| Material | $E_g$ (eV) |
|---|---|
| Li3CaMnN3 | 1.19 |
| Na8Mn2(Ge2Se6)2 | 1.95 |